Na2Ga2SnS6 is known to have a band gap of about 2.29 eV.

With a band gap of 1.73 eV, tin selenohypodiphosphate (Sn2P2Se6) is a semiconductor.

For Cs2Sn0.5Ti0.5Br6, Eg = 1.82 eV.

Cs2HgSn3Se8 has a band gap of around 1.96 eV.

CeIrSn has a band gap of 0 eV. It is a metal.

Sn7Ru3 is metallic, so its band gap is 0 eV.

K2Ag2Sn2S6 has a wider band gap (2.43 eV) than Li2SnS3 (2.38 eV).

The band gap of USnAu is 0 eV, as it is metallic.

SnSe0.7Te0.3 possesses a band gap of 0.64 eV.